Values from experiment

Ge(BiTe2)2 (R-3m, powder, 295 K): Fraction of the central cation site (3a, all Ge in the ideally ordered crystal) occupied by Bi in as-grown GeBi2Te4, with the displaced Ge on the outer 6c cation sites (0.246 Ge); 0 would be full order and 2/3 a random arrangement | experimental | value 0.491 site fraction
AgHgSI (Pmma, 293 K): Fraction of the I(1) halogen site (the one with four equal bonds to Hg(2)) occupied by Br in AgHgS(I0.75Br0.25); Br prefers this site, as the other halogen site, I(2), holds only 0.03 Br | experimental | value 0.46 site fraction